Cd4SiSe6 ($E_g$ = 1.95 eV) is a semiconductor.

Ti5Si3 is a metallic conductor, and has no bandgap.

Another example is Ca2Si, with a bandgap of around 0.9 eV.

LaPt3Si is metallic, so its bandgap is 0 eV.

The valence and conduction bands of Lu2Si2O7 are separated by 7.15 eV.

LiSi2N3 has a bandgap of approximately 6.4 eV.